Experimental results

## BaClF (P4/nmm, powder): Pressure derivative of the linear modulus along c (the modulus being -c dP/dc; positive: stiffens under compression), from a Murnaghan-type fit to room-temperature c(P) up to about 21 GPa
Experimental results
value: 10 GPa/GPa